Purple gold (AuAl2) has a gap of 0 eV. It is a metal.

What is the gap of CsCdAuS2? It is approximately 3.06 eV.

Arsenic and arsenic trisulfide (As2S3) have gaps of 0.3 and 2.5 eV, respectively.

The conduction band of IrSi3As3 lies about 1.2 eV above its valence band.

Cadmium tin arsenide (CdSnAs2) is a narrow-gap material whose gap is around 0.26 eV.